Table 2. Bandgap of some solids
Material	$E_g$ (eV)
NbRh	0
PuRh2	0
BiRhO3	1.3
YRh3B	0